The bandgap in C4H10N2O4 amounts to about 5.1 eV. What is the bandgap of YCoC? It has none, as it is a metal.